CdIn₂Se₂S₂ has a wider bandgap (1.95 eV) than tungsten diselenide (WSe₂) (1.2 eV). La₂PbSe₄ is characterized by a bandgap of around 1.26 eV. Dineodymium triselenide (Nd₂Se₃) has a 1.6 eV bandgap. What is the bandgap of K₃Rb₃Zn₄Sn₃Se₁₃? It is about 2.6 eV. RbAgSe₄ is a semiconductor. Its bandgap is 1.58 eV.